lithium iridate (Li2IrO3)
Band gap: 0.34 eV

Ba0.5Sr0.5Nb2O6
Band gap: 3.4 eV

lanthanum(III) molybdate (La2Mo3O12)
Band gap: 3.6 eV

Ca2Ge7O16
Band gap: 5.5 eV